For NbMg₂, the bandgap is zero. Nb₃In has a bandgap of 0 eV. It is a metal. NbCl₅ has a bandgap of 2.7 eV. Nb₂SC is a metal ($E_g$ = 0 eV).